{"formula": "ZrN (Fm-3m, film): Diffraction angle 2θ (Cu Kα) of the (111) reflection of a rocksalt ZrN film with 48% of the Zr replaced by Ta, up from 33.8 degrees in the pure ZrN film; a higher angle means that Ta contracts the lattice", "source": "experimental", "value [degrees 2θ]": 34.6}
{"formula": "ZrN (Fm-3m, film): Diffraction angle 2θ (Cu Kα) of the (111) reflection of a rocksalt ZrN film with 23% of the Zr replaced by Ta, up from 33.8 degrees in the pure ZrN film; a higher angle means that Ta contracts the lattice", "source": "experimental", "value [degrees 2θ]": 34.4}